Bandgap
- NiAs: 0 eV
- LaZnAsO: 1.5 eV
- SrPd₂As₂: 0 eV
- KSnAsS₅: 2.11 eV